The energy gap is 3.5 eV in copper scandium oxide, against 2.41 eV in Ba₃ScInO₅Cu₂S₂. The energy gap of scandium monocarbide (ScC) is 0 eV, as it is metallic. Sc₆OsTe₂ is a metal, with no energy gap. The energy gap of Re₂₄Sc₅ is 0 eV, as it is metallic. CsSc(SeO₃)₂'s energy gap is approximately 5.2 eV.